Band gap
- potassium bismuthate: 2.04 eV
- KCuCe2S6: 1.8 eV
- KBi3S5: 1.26 eV
- potassium pentadecaphosphide (KP15): 1.8 eV